Sr2ZnGe2O7 is a wide-gap material. Its band gap is around 4.31 eV. For Bi3Re3O11, the band gap is zero. The band gap of Gd2CuO4 is around 1.41 eV. It takes 5.35 eV to lift an electron across the band gap of RbCdCO3F.